Table 9. Band gap of some solids
Material	$E_g$ (eV)
KHg2	0
Lu0.5Ho0.5VO4	3.68